| Compound | Band gap (eV) |
|---|---|
| PbFe2Te4 | 0.55 |
| CuTe2I | 1.2 |
| CsAgTeS3 | 2.4 |
| Bi2Te1.5S1.5 | 0.2 |